The band gap in Dy4O4Se3 amounts to 1.32 eV.

Take the band gap of CdDy2S4 to be about 2.5 eV.

Cu2.06Zn1.02Ge0.57Si0.41Se4 is a semiconductor with a band gap of approximately 1.54 eV.

The band gap is 2.28 eV in Cu0.645Ga0.615Ge0.38S2, against 1.07 eV in Cu2GeS0.6Se2.4.

CeCuAl3 has a band gap of 0 eV. It is a metal.

The band gap of CuGe2P3 is about 0.9 eV.

What is the band gap of copper monochloride? It is around 3.4 eV.

With a band gap of approximately 1.2 eV, RbHfCuSe3 is a semiconductor.

Consider ScCuCa0.01O2, which has a band gap of around 3.91 eV.